The bandgap is 3.15 eV for Sr2GeGa2S6O, 5.27 eV for Ge(SeO3)2, 0.34 eV for Ru2Ge3 (high-temperature), 0 eV for chromium germanium carbide (Cr2GeC), 0 eV for Sr(ZnGe)2 and 2.02 eV for Mg2GeSe4.